Ag8SiSe6
Bandgap: 0.97 eV

K2ZnSe2
Bandgap: 3.4 eV

Pb0.91Ge0.09Se
Bandgap: 0.28 eV

MgSe
Bandgap: 4.05 eV

Ba(CuSe)2
Bandgap: 1.63 eV

CsZnYSe3
Bandgap: 2.41 eV